Laboratory data

compound & method & value [dimensionless (relative volume change per unit atomic fraction of Al)] \\
\hline
Cu (Fm-3m): Volume size factor of Al dissolved in fcc Cu, (1/V)(dV/dx) = (3/a)(da/dx) in the dilute limit, x being the atomic fraction of Al; positive means the lattice expands (0.2% in volume per at.% Al) & experiment & 0.2 \\